Band gap
- Sn₃N₄: 1.55 eV
- SnTe: 0.18 eV
- Si0.046Ge0.945Sn0.009: 0.7 eV
- Cu₄SnS₄: 0.92 eV
- Cu₆Sn₅: 0 eV
- SnS1.7Se0.3: 1.87 eV